Laboratory data

Measurements on Sn0.952Al0.048O2 (P42/mnm, nanostructure, UV-vis absorption) yield an optical gap of 4.5 eV.
Measurements on SiP2 (Pnma, A-exciton photoluminescence, 5.5 K) yield an optical gap of 2.1 eV.